Laboratory data

[measured] BaCu2SnS4 (P3221, 296 K): unit cell = c = 15.788 Å
[measured] CsGaSe2 (C2/c, powder, 293 K): unit cell = b = 12.546 Å
[measured] Mn2VHO5 (Pnma, 293 K): unit cell = a = 14.911 Å, b = 6.122 Å, c = 9.164 Å, 11.62 Å³ per atom
[measured] C10H12CdN4O4 (P-1, 298 K): unit cell = 10.88 Å³ per atom
[measured] CoIn2 (C2/c): unit cell = a = 9.337 Å, b = 5.269 Å, c = 10.008 Å
[measured] Y4Al2O9 (P21/c): unit cell = a = 7.378 Å, b = 10.474 Å, c = 11.125 Å
[measured] LuBi0.06Ge1.94 (Cmcm, 120 K): unit cell = a = 3.994 Å, b = 15.616 Å, c = 3.857 Å
[measured] In3SbTe2 (Fm-3m): unit cell = a = 6.126 Å